Values from experiment

composition, source, unit cell
"Ba5As3ClO12 (P63/m, 298 K)", experimental, "a = 10.557 Å, c = 7.739 Å, 17.79 Å³ per atom"